Y₂NiMnO₆ is a semiconductor. Its bandgap is about 1.68 eV. The bandgap is 10.6 eV in BeO, against 2.88 eV in Bi₂Mo₃O₁₂. The bandgap in Dy₂O₃ amounts to approximately 5.0 eV.